Reported measurements

compound & method & value [A] \\
\hline
SiC (R3m, 15-layer polytype): Height per Si-C bilayer along c in wurtzite 2H-SiC (P63mc; a second study gives 2.524 A), against 2.513 A in rhombohedral 15R-SiC (R3m): the bilayer spacing is slightly larger in wurtzite. The value is the 2H spacing itself. The 2H and 15R figures come from separate studies, and studies of one polytype differ by up to 0.007 A & experiment & 2.527 \\
Y (Im-3m): Lattice constant b (the short axis) of the Fddd phase of yttrium (oF16, 16 atoms per cell), measured under 102 GPa & experiment & 2.791 \\
HgTe (F-43m): Cubic lattice constant of HgTe after its pressure-induced change from zinc blende to rocksalt, measured under pressure and not at zero pressure (rocksalt exists at about 8 to 12 GPa; the record doesn't give the exact pressure) & experiment & 5.843 \\
In3S4 (Fd-3m, powder): Tetrahedral In-S bond length in the spinel Fe0.52In2.32S4, with Fe on the octahedral sites only; unchanged within error from the 2.46 Å of Fe-free In2.67S4 & experiment & 2.45 \\
SnPt3 (Pm-3m, (111) face): Surface buckling of clean, bulk-terminated Pt3Sn(111): outward displacement of the Sn atoms in the outermost plane relative to its Pt atoms (positive is toward the vacuum), about 0.2 A, on a thick crystal & experiment & 0.2 \\
MgB2 (P6/mmm, polycrystal, 295 K): Superlattice period c (one Mg, one Al and two B planes) at room temperature of Mg0.5Al0.5B2, the naturally ordered MgB2/AlB2 superlattice in which single Mg and Al planes alternate along c (n = 1); the single cell of pure MgB2 has c = 3.5280 A in the same work & experiment & 6.711 \\
CN (Pnnm): Lattice constant c (shortest axis, absolute value) of Pnnm CN under a pressure of 72 GPa & experiment & 2.288 \\
NbN (P-6m2, powder): In-plane lattice constant a of NbN in the NiAs-type structure (anti-NiAs δ' phase, P63/mmc); it is larger than the 2.951 Å measured for WC-type NbN & experiment & 2.967 \\
Ba2N (R-3m, powder, 295 K): Lattice constant a (hexagonal axes, in the layers) of R-3m Ba2N compressed to 1.0 GPa at room temperature, with no pressure medium & experiment & 3.9908 \\
FeSe2 (Pnnm): Lattice constant c (Pnnm) under 24.4 GPa at room temperature (3.5859 A at ambient pressure) & experiment & 3.409 \\
MnAl (P4/mmm, film): In-plane lattice constant a (face-centred tetragonal cell, sqrt(2) times the primitive a) at the Ni-rich end of tetragonal Mn60-xAl40Nix films: it rises from 3.98 A to this value as Ni replaces Mn (the tau phase forms below 7 at.% Ni) & experiment & 4.12 \\
RuO2 (P42/mnm, powder): Mean Ru-O bond length (six neighbours) in rutile RuO2 with 41% of the Ru replaced by Mn; it is 1.971 A in undoped hydrothermal RuO2 in the same work & experiment & 1.972 \\
As2Se3 (P21/c): Long in-layer lattice repeat (a of the P21/n cell, beta near 90 degrees) with S on 21% of the Se sites, As2.08Se2.28S0.64; shorter than the 12.0774 A of pure As2Se3 & experiment & 11.891 \\
NaAlSi (P4/nmm, powder, 295 K): Lattice constant a under a pressure of 2.2 GPa at room temperature (absolute value; down from 4.16 Å at 0.25 GPa) & experiment & 4.1 \\
CaSi2 (R-3m): Lattice constant c (one CaSi2 layer) of the trigonal P-3m1 phase that R-3m CaSi2 turns into under pressure, measured at 12.8 GPa (the R-3m form has c = 30.62 A for six layers at ambient pressure) & experiment & 4.4752 \\
K2PdCl4 (P4/mmm, 290 K): Pd-halogen bond length, averaged over the disordered Cl/Br site, with 18% of the Cl replaced by Br (2.313 A in pure K2PdCl4) & experiment & 2.347 \\
K2SnCl6 (Fm-3m, powder, P21/n setting, 40 K): Lattice constant b (unique axis) of monoclinic K2SnCl6 at 40 K in the P21/n setting of P21/c (corresponds to cubic a divided by sqrt 2) & experiment & 7.012 \\
GaN (P63mc): Axial lattice constant c of GaN with trace Ni (the same at 2.7e17 and 2.9e18 per cm3, under 0.01% of Ga sites), practically unchanged from 5.18495 A in undoped GaN & experiment & 5.185 \\
NiO (Fm-3m, film): In-plane Ni-O distance (+/-0.009 A) in a (001) NiO film biaxially compressed by an Ag(001) substrate (about -2.0% in-plane strain against the bulk distance of about 2.09 A, positive is tensile); the out-of-plane distance in the same film is 2.12 A & experiment & 2.046 \\
Bi2Se3 (R-3m): Bond length from a Co dopant to its nearest Se neighbours in Co0.05Bi2Se3, by EXAFS (the authors leave open whether Co sits on Bi sites or forms Co3Se4 clusters) & experiment & 2.4 \\
SbSeI (Pnma): Spacing of the (200) planes (half of lattice constant a) when 75% of the Se in SbSeI is replaced with S; down from 4.354 A in pure SbSeI in the same study (4.259 A in SbSI) & experiment & 4.279 \\
CaSiO3 (P-1): Mean (Si,Ge)-O bond length at tetrahedral site T3 (96.5% Ge on that site) in wollastonite with 85% of all Si replaced by Ge; an average over Si and Ge & experiment & 1.739 \\
WO3 (P21/c, 1100 K): Lattice constant a of the tetragonal P4/ncc phase of WO3 at 1100 K & experiment & 5.2885 \\
FeTe (P63/mmc, powder, 80 K): Lattice constant c of the tetragonal PbO-type (P4/nmm) form of FeTe, composition Fe1.076Te, at 80 K (the value itself, not a difference from the NiAs-type form) & experiment & 6.2515 \\